With a forbidden gap of 3.3 eV, Bi0.5Na0.5TiO3 is a wide-gap material. Ti70Nb30 has a forbidden gap of 0 eV. It is a metal. TiAl has no forbidden gap: it is a metal. RbTiPO5 possesses a forbidden gap of 3.35 eV.